Y₃Ir is a metal, with no bandgap.

Y₂S₃ possesses a bandgap of 2.58 eV.

For AgYSiS₄, E_g = 3.18 eV.

For YAl₃(BO₃)₄, the bandgap is 7.5 eV.